Hg₇InS₆Cl₅
Energy gap: 2.54 eV

Hg₂GeTe₄
Energy gap: 0.4 eV

HgI
Energy gap: 2.37 eV

Hg₃K
Energy gap: 0 eV